Table 2. Band gap of some solids
Material	Eg (eV)
Cd0.97Be0.03Te	1.61
Bi₂TeSe₂	0.25
Hg₅In₂Te₈	0.7
bismuth tellurochloride (BiTeCl)	0.7
europium monotelluride	2.0
Pb0.93Sn0.07Te	0.16
Cu0.55Ag0.4InTe2	0.89
AgIn₅Te₈ (alloy)	0.99
antimony telluride	0.3
Tl₂TeBr₆	2.06